Mo2GaC has a bandgap of 0 eV. It is a metal.

Take the bandgap of Er3GaS6 to be 3.08 eV.

The bandgap of Ga is 0 eV, as it is metallic.

Ga0.90In0.10Se possesses a bandgap of 1.92 eV.